CsSnBr2.01Cl0.99 is a semiconductor with a bandgap of 2.1 eV. Pb0.85Sn0.15Te is known to have a bandgap of 0.11 eV.